Band gap
- copper(I) nitride (Cu3N): 1.75 eV
- Cu0.88Ga0.815Ge0.17S2: 2.15 eV
- Cu0.75Ag0.2InTe2: 0.93 eV
- CsCuS6: 2.2 eV
- CuInS0.4Se1.6: 0.99 eV
- BaCu2Ge0.3Sn0.7Se4: 1.57 eV